Re24Ti5 is a metal ($E_g$ = 0 eV).

Another example is Rb2Hg6S7, with a forbidden gap of 1.55 eV.

For RbMoO3(IO3), the forbidden gap is about 3.1 eV.

Consider RbGeCl3, which has a forbidden gap of approximately 3.9 eV.